| Crystal | Eg (eV) |
|---|---|
| Li2CuMo2O8 | 1.54 |
| Li2HfTeO6 | 3.98 |